Reported measurements

compound & method & unit cell \\
\hline
Cs2SrP2O7 (C2/c) & experiment & 17.33 Å³ per atom \\
C15H10O2 (P-1, 296 K) & experiment & 9.78 Å³ per atom \\
InVO4 (Cmcm) & experiment & a = 5.765 Å, b = 8.542 Å, c = 6.592 Å \\
Pb3I2O2 (Pnma) & experiment & a = 17.862 Å, b = 5.954 Å, c = 7.487 Å, 28.44 Å³ per atom \\
WO2 (P21/c) & experiment & 11.09 Å³ per atom \\
RbAg2As3Se6 (P21/c) & experiment & 26.97 Å³ per atom \\
Ho2NiGe3 (P6/mmm) & experiment & a = 4.06 Å, c = 3.97 Å \\
Ca2FeCuSO3 (P4/nmm, powder) & experiment & a = 3.827 Å, c = 14.948 Å \\
Zr0.579Hf0.421SiO4 (I41/amd) & experiment & c = 5.966 Å \\
SiAg6SO8 (I41/amd) & experiment & a = 7.06 Å, c = 17.66 Å, 13.75 Å³ per atom \\
Sr2AlCO3F5 (P21/c) & experiment & 12.85 Å³ per atom \\
SrErCuS3 (Cmcm, polycrystal) & experiment & a = 3.932 Å, b = 13.005 Å, c = 10.101 Å \\
Ni0.376Au0.624 (Fm-3m, nanostructure) & experiment & a = 3.89 Å \\
P2H24C6N2O9 (P-1, 293 K) & experiment & 8.50 Å³ per atom \\
MnPt5P (P4/mmm, 300 K) & experiment & a = 3.897 Å, c = 6.932 Å \\
Mn0.7Fe0.3NiGe (P63/mmc) & experiment & a = 4.06 Å, c = 5.27 Å \\
C17H10N5O8S4 (P-1, 200 K) & experiment & 11.90 Å³ per atom \\
UCo2 (Fd-3m) & experiment & a = 6.978 Å, 14.16 Å³ per atom \\
Dy3NiGaS7 (P63, powder) & experiment & a = 9.523 Å, c = 6.078 Å \\
K2ReCl6 (Fm-3m) & experiment & a = 9.861 Å, 26.64 Å³ per atom \\
Fe27.3Co26.6Ni17.4Ti28.7 (P63/mmc, hexagonal C14 Laves, 300 K) & experiment & a = 4.731 Å, c = 7.705 Å \\
TmInAu2 (Fm-3m) & experiment & a = 6.856 Å \\
CeY2Ni9 (R-3m, polycrystal) & experiment & a = 4.986 Å, c = 24.658 Å \\
Gd4CdPt (F-43m, powder) & experiment & a = 13.79 Å \\
CsBa2Nb3O10 (P4/mmm, powder) & experiment & a = 3.977 Å \\
Fe4P3H3O15 (C2/c) & experiment & 10.53 Å³ per atom \\
TlBiP2Se6 (P21/c, 298 K) & experiment & a = 12.539 Å, b = 7.499 Å, c = 12.248 Å \\
P (Cmce, orthorhombic black phosphorus) & experiment & a = 3.313 Å, b = 4.374 Å, c = 10.47 Å \\
C12H12Br2Cl2CuN2 (P-1, 111 K) & experiment & a = 6.095 Å, b = 7.472 Å, c = 9.565 Å \\
Ni1.55Mg0.45GeO4 (Fd-3m) & experiment & a = 8.221 Å \\
Ti3Ag (P4/mmm) & experiment & a = 4.187 Å, c = 3.95 Å, 17.31 Å³ per atom \\
Sb2Te3 (R-3m, rhombohedral layered tetradymite type, hexagonal setting, 300 K) & experiment & a = 4.267 Å, c = 30.468 Å \\